For indium monoarsenide (InAs), the band gap is 0.36 eV.

AuIn is a metal, with no band gap.

The band gap in La₄InSbS₉ amounts to 2.07 eV.

E_g(Al0.08In1.92Se3) = 1.8 eV.

Ca₂InSbO₆ is a wide-gap material. Its band gap is 4.5 eV.

Rb₂InP₂S₇ is known to have a band gap of 3.23 eV.